What is the forbidden gap of AlRu? It has none, as it is a metal.

RuSbTe is a semiconductor. Its forbidden gap is 0.5 eV.

The forbidden gap of LaRu4P12 is 0 eV, as it is metallic.

For ruthenium monosilicide, the forbidden gap is about 0.26 eV.